When Nb3Sn (Pm-3n) is measured, the unit cell is a = 5.29 Å, 18.5 Å³ per atom. When C6H8N8O8 (C2/m, 294 K) is measured, the unit cell is a = 12.19 Å, b = 9.88 Å, c = 5.21 Å. Researchers measured Ba3SiS5 (Pnma) and found that its unit cell is a = 12.12 Å, b = 9.53 Å, c = 8.55 Å, 27.4 Å³ per atom. When S3N2O2 (C2/c) is measured, the unit cell is a = 16.33 Å, b = 4.52 Å.